Table 2. Band gap of some solids
Material	E_g (eV)
Pb7Sb8S19	1.4
CaMo6S8	0
Cu2SrGeS4	2.8
AgSb0.3Bi2.7S5	0.6
MgYb2S4	2.5
C2H8CdI2N4S2	3.83
EuCu2SiS4	2.36
silver(I) sulfite (Ag2SO3)	3.31
Cu2CdSiS4	2.45
zirconium trisulfide (ZrS3)	2.1